Mg0.375Mn0.625GeN2
Gap: 2.7 eV

Sr2Ti0.6Mn0.4O4
Gap: 1.8 eV

Mn3TeO6
Gap: 2.6 eV

ZnMn2O4
Gap: 1.7 eV